The band gap in ZnAs amounts to approximately 0.9 eV.

As0.41P0.59 is known to have a band gap of 0.19 eV.

With a band gap of 1.9 eV, SmZnAsO is a semiconductor.

The band gap of PtAs2 is about 0.5 eV.

FeAs2 is a narrow-gap material with a band gap of about 0.2 eV.

Eg(InAs0.76P0.24) = 0.61 eV.